By experiment, one obtains for Cu5Se2Cl2O8 (P21/c) a unit cell of 13.49 Å³ per atom.